Measured properties

composition, source, value [eV]
"LiInSe2 (Pna21, 10 K): Sum of two level depths, acceptor (above the valence band) plus donor (below the conduction band), tentatively assigned to the doubly charged Li-on-In antisite acceptor and the singly charged In-on-Li antisite donor; from a donor-acceptor pair emission at 1.98 eV lying below the 3.06 eV free exciton at 10 K", measured, 1.08